MnV₂O₆ is a semiconductor. Its band gap is about 1.31 eV. The band gap of MnZn(GeN₂)₂ is 2.6 eV. Mn₃B₄ is metallic, so its band gap is 0 eV. Mn0.47Zn0.53SiN2 has a wider band gap (3.8 eV) than Lu₂NiMnO₆ (1.56 eV). Zn0.25Mn0.75Ga2Se4 exhibits a band gap of about 2.52 eV.